formula & method & value [meV] \\
\hline
Re (P63/mmc, (0001) face): Surface core-level shift of clean Re(0001): the Re 4f7/2 binding energy of top-layer atoms minus that of bulk atoms (negative means less tightly bound at the surface) & experiment & -95 \\